Mn2Sb2Te5 (P-3m1) | measured | unit cell a = 4.25 Å
Mn5SiB2 (I4/mcm, powder) | measured | unit cell a = 5.61 Å, c = 10.44 Å
CeNiIn (P-62m) | measured | unit cell a = 7.53 Å, c = 3.98 Å
SrMoO4 (I41/a, powder, tetragonal scheelite, 300 K) | measured | unit cell a = 5.39 Å, c = 12.01 Å
La4Ni3O8 (I4/mmm) | measured | unit cell a = 3.97 Å, c = 26.11 Å, 13.7 Å³ per atom
Hf5Sn3 (P63/mcm, powder) | measured | unit cell a = 8.33 Å, c = 5.69 Å
NH5CdC3O2S (P212121, 150 K) | measured | unit cell a = 5.63 Å, b = 9.48 Å, c = 9.54 Å, 9.8 Å³ per atom
Ti (P6/mmm, polycrystal) | measured | unit cell a = 4.63 Å, c = 2.83 Å
In0.128Sn0.692Pd3.18 (I4/mmm) | measured | unit cell a = 4.07 Å, c = 7.54 Å
KICl2 (P21/c) | measured | unit cell 33.5 Å³ per atom
NaAmH9C6O8 (P213, 100 K) | measured | unit cell a = 10.6 Å, 11.9 Å³ per atom
Ni(HO)2 (P-3m1, powder) | measured | unit cell a = 3.13 Å, c = 4.61 Å
ZnH14C6N4O6 (P-1, 297 K) | measured | unit cell 9.6 Å³ per atom
RbCoCl3 (P63/mmc, powder, 297 K) | measured | unit cell a = 7 Å, c = 6 Å
CaCrF5 (C2/c) | measured | unit cell 14.1 Å³ per atom
Mn3GaC (Pm-3m, powder, cubic antiperovskite, 291 K) | measured | unit cell a = 3.9 Å
Ti (Im-3m, 298 K) | measured | unit cell a = 3.28 Å, 17.7 Å³ per atom
AlPO4 (P-43n, 20 K) | measured | unit cell a = 8.99 Å, 20.2 Å³ per atom
FeBO3 (R-3c) | measured | unit cell a = 4.63 Å, c = 14.49 Å, 9.0 Å³ per atom
BN (P63/mmc) | measured | unit cell a = 2.5 Å, c = 6.66 Å
ZrMn6Sn6 (P6/mmm, powder, 300 K) | measured | unit cell a = 5.46 Å, c = 8.99 Å
TbGe2Ir (Immm) | measured | unit cell a = 4.26 Å, b = 8.81 Å, c = 15.94 Å, 18.7 Å³ per atom
PH6NO4 (P212121) | measured | unit cell a = 7.5 Å, b = 7.5 Å, c = 7.55 Å, 8.8 Å³ per atom
Ni3S2 (R32) | measured | unit cell a = 5.74 Å, c = 7.14 Å
Cr2NiO4 (I41/amd, polycrystal) | measured | unit cell a = 5.83 Å, c = 8.42 Å
MnSb2Te4 (R-3m) | measured | unit cell a = 4.24 Å, c = 40.87 Å
C13H7F3NO2 (P21/c, 110 K) | measured | unit cell 10.4 Å³ per atom
Cs2AgBr2I (Pnma) | measured | unit cell a = 10.08 Å, b = 4.9 Å, c = 19.64 Å
TbNiBi (F-43m, polycrystal) | measured | unit cell a = 6.41 Å
Cs2HgF4 (I4/mmm) | measured | unit cell a = 4.62 Å
Ni21B6Sb2 (Fm-3m) | measured | unit cell a = 10.59 Å, 10.2 Å³ per atom
Rb2BiI5O15 (Aem2, 298 K) | measured | unit cell a = 8.23 Å, b = 23.54 Å, c = 8.25 Å, 17.4 Å³ per atom